Consider KAg₂PS₄, which has a band gap of 2.92 eV.

K₂TeI₆ and K₂Ag₂SnSe₄ have band gaps of 1.38 and 1.8 eV, respectively.

KF's band gap is 10.8 eV.